Another example is ScTlS₂, with a bandgap of approximately 1.51 eV.

Al₂Sc has a bandgap of 0 eV. It is a metal.

ScCuS₂ exhibits a bandgap of approximately 2.05 eV.

Sc₃CoC₄ has a bandgap of 0 eV. It is a metal.